When GaBO3 (R-3c, 293 K) is measured, the unit cell is a = 4.571 Å, c = 14.192 Å.
When Mn2V2O7 (C2/m, beta, monoclinic) is measured, the unit cell is a = 6.713 Å, b = 8.725 Å, c = 4.969 Å.
When NdCuGe (P6/mmm) is measured, the unit cell is a = 4.272 Å, c = 3.881 Å.
When C4H7ClN (P-1, 100 K) is measured, the unit cell is 9.51 Å³ per atom.
Researchers measured TlCdZrF7 (Cmcm) and found that its unit cell is c = 8.424 Å.
When DyPdAl (Pnma, 295 K) is measured, the unit cell is a = 6.882 Å, b = 4.415 Å, c = 7.733 Å.
Researchers measured AgCN (R3m, 295 K) and found that its unit cell is a = 5.99 Å, c = 5.26 Å.
When Cr3PdN (Pm-3m) is measured, the unit cell is a = 3.889 Å.